Hf2Ge
Forbidden gap: 0 eV

HfGeTe4
Forbidden gap: 0.6 eV